The conduction band of platinum diantimonide (PtSb2) lies approximately 0.1 eV above its valence band.

CeSbSe2O is characterized by a band gap of 0.6 eV.